Table 1. Band gap of some solids
Material	$E_g$ (eV)
Ca2FeOsO6	1.2
CaLa4Ti4O15	3.79
Li3CaMnN3	1.19
ScCuCa0.05O2	3.93
Pb3Ca	0
CaLa2Ti3O10	3.4